Table 6. Bandgap of some solids
Material	$E_g$ (eV)
tricopper nitride (Cu3N)	1.75
copper tantalum nitride	1.5
Ga0.999Eu0.001N	3.39
C8H22N2O20	4.01